Gap
- Cu0.645Ga0.615Ge0.38S2: 2.28 eV
- In4S5: 0.9 eV